Reported measurements

compound	elastic constant C13 (measured) [GPa]
Al2Si(O2F)2 (Pnma)	120
Al0.68Sc0.32N (P63mc)	123
Hf (P63/mmc, 300 K)	66
SiO2 (P41212)	-4.4
TaSi2 (P6222)	90
NdScO3 (Pnma)	147
Mn2SiO4 (Pnma, 295 K)	92